Laboratory data

composition, source, unit cell
ErAgSn2 (Pm-3m), measured, a = 4.514 Å
"LiFePO4 (Pnma, powder, olivine, Pnma setting)", measured, "b = 4.69 Å, c = 5.996 Å"
"Ba0.77Ca0.23TiO3 (P4mm, 295 K)", measured, "a = 3.963 Å, c = 4 Å"
Li5GaO4 (Pbca), measured, "a = 9.094 Å, b = 9.202 Å, c = 9.173 Å, 9.60 Å³ per atom"
"EuO (Fm-3m, rock salt, 300 K)", measured, a = 5.144 Å
"H14C6N5O3 (P-1, 130 K)", measured, 8.47 Å³ per atom
"Tm3AlN (Pm-3m, powder)", measured, a = 4.676 Å
K2TeBr2.4I3.6 (P21/c), measured, "a = 7.81 Å, b = 7.93 Å, c = 13.58 Å"
"C7H8N2O2 (P-1, 223 K)", measured, 10.10 Å³ per atom
Fe2.72Al0.16O4 (Fd-3m), measured, a = 8.378 Å
"Na3PuO4 (Fmmm, powder, 295 K)", measured, b = 9.634 Å
"H5C6NO3 (P21/c, 293 K)", measured, 9.84 Å³ per atom